La₄Sb₃ is a metal, with no band gap. KHgSb is known to have a band gap of 0.2 eV. Take the band gap of Sr₃AlSb₃ to be about 0.7 eV. Consider Bi(SbTe₂)₃, which has a band gap of about 0.17 eV. Zinc monoantimonide possesses a band gap of about 0.56 eV. For Ca(ZnSb)₂, the band gap is around 0.26 eV.